Cs₂Ga₂S₅ is a semiconductor. Its gap is 2.91 eV. Li₂CdSiS₄ is a wide-gap material. Its gap is 3.76 eV. The accepted value for the gap of K₂Cu₂ThS₄ is about 2.17 eV. For Ca₂SnS₄, Eg = 2.32 eV.